| Compound | E_g (eV) |
|---|---|
| hafnium (Hf) | 0 |
| hafnium(IV) nitride | 1.8 |
| Hf3SeS5 | 1.73 |
| hafnium diselenide (HfSe2) | 1.13 |
| HfZn2 | 0 |
| BaHf0.54Zr0.46S3 | 1.94 |
| HfS1.66Se0.34 | 1.73 |
| HfS0.51Se1.49 | 1.35 |
| hafnium(III) nitride | 0 |
| RbHfCuSe3 | 1.2 |